Cd12Ge17B8O58 possesses a gap of approximately 4.27 eV.

The conduction band of YVO4 lies around 3.7 eV above its valence band.

The gap of Rb1.54Cu0.77Ti7.23O16 is 2.35 eV.

Consider BiOCl, which has a gap of 3.22 eV.

With a gap of about 4.54 eV, RbNdTa2O7 is a wide-gap material.

Na2H3C3N3O4 exhibits a gap of around 5.06 eV.

Ag2CO3 ($E_g$ = 2.5 eV) is a semiconductor.

Take the gap of TiSnO3 to be 1.82 eV.

The gap of In2O3 is approximately 2.8 eV.

The accepted value for the gap of KTiNbO5 is approximately 3.6 eV.